CsCu5S3 is a semiconductor. Its gap is 1.41 eV. Cu0.8Ni0.2 is a metallic conductor, and has no gap.